For Cs3Bi0.4Sb1.6Br9, the bandgap is 2.47 eV. Take the bandgap of BaBiClO2 to be approximately 3.71 eV. The accepted value for the bandgap of Bi0.3Sb1.7Te3 is 0.2 eV. AgPbBiTe3 has a 0.28 eV bandgap. For Y2O2Bi, the bandgap is zero. BaPb0.75Bi0.25O3 is metallic, so its bandgap is 0 eV.